## Lu2Si2O7 (C2/m, polycrystal, 295 K)
Experimental results
thermal conductivity: 8.7 W/(m K)

## Y3Al5O12 (Ia-3d, 295 K)
Experimental results
thermal conductivity: 11 W/(m K)

## BaCu2S2 (I4/mmm, polycrystal, 295 K)
Experimental results
thermal conductivity: 0.6 W/(m K)

## Gd3Ga5O12 (Ia-3d, 295 K)
Experimental results
thermal conductivity: 7.05 W/(m K)

## PdSe2 (Pbca, nanostructure, 7.2 nm, in the basal plane, 295 K)
Experimental results
thermal conductivity: 25.35 W/(m K)

## NiO (Fm-3m, 300 K)
Experimental results
thermal conductivity: 30 W/(m K)

## BiTeBr (P3m1, subtracted, 295 K)
Experimental results
thermal conductivity: 1.3 W/(m K)

## LiInS2 (Pna21, along b, 300 K)
Experimental results
thermal conductivity: 6.2 W/(m K)

## Pb0.5Sn0.5Te0.3Se0.7 (Fm-3m, subtracted, 295 K)
Experimental results
thermal conductivity: 0.58 W/(m K)

## In0.64Ga0.36N (P63mc, film, 560 nm, 295 K)
Experimental results
thermal conductivity: 3.8 W/(m K)

## CaZn2Sb2 (P-3m1, subtracted, 295 K)
Experimental results
thermal conductivity: 2.37 W/(m K)

## NaAg3S2 (Fd-3m, polycrystal, 96% dense, 300 K)
Experimental results
thermal conductivity: 0.45 W/(m K)

## SrSi1.94Al0.06 (P4132, subtracted, 295 K)
Experimental results
thermal conductivity: 4.79 W/(m K)

## Cu0.8Ag0.2InTe2 (I-42d, subtracted, 295 K)
Experimental results
thermal conductivity: 2.46 W/(m K)

## MgZn2Se3 (P63mc, 295 K)
Experimental results
thermal conductivity: 2.287 W/(m K)

## NaCl (Fm-3m, 300 K)
Experimental results
thermal conductivity: 7.1 W/(m K)

## AgSbTe2 (Fm-3m, 300 K)
Experimental results
thermal conductivity: 0.55 W/(m K)

## CeO2 (Fm-3m, polycrystal, 95% dense, 295 K)
Experimental results
thermal conductivity: 14.1 W/(m K)

## Cd0.95Be0.05Te (F-43m, 295 K)
Experimental results
thermal conductivity: 2.413 W/(m K)

## NbFeSb (F-43m, polycrystal, 295 K)
Experimental results
thermal conductivity: 17 W/(m K)

## In2FeS4 (Fd-3m, polycrystal, 98% dense, 300 K)
Experimental results
thermal conductivity: 3.6 W/(m K)

## GeBi2Te4 (R-3m, subtracted, 295 K)
Experimental results
thermal conductivity: 0.45 W/(m K)

## SiO2 (P3121, in the basal plane, 295 K)
Experimental results
thermal conductivity: 6.4 W/(m K)

## Zr3Ni3Sb4 (I-43d, 300 K)
Experimental results
thermal conductivity: 4.588 W/(m K)